For Sr2Si5N8, $E_g$ = 4.68 eV.

Cr5Si3 is a metallic conductor, and has no energy gap.